Zr₃N₄ (I-43d) is a semiconductor whose band gap is 1.6 eV. Consider copper(II) tetracyanonickelate (CuNi(CN)₄), which has a band gap of around 2.7 eV. The valence and conduction bands of Zn₂PN₃ are separated by around 3.7 eV. The accepted value for the band gap of Al₅C₃N is 2.2 eV. With a band gap of approximately 2.4 eV, calcium tantalum oxynitride is a semiconductor. Vanadium mononitride is a metallic conductor, and has no band gap.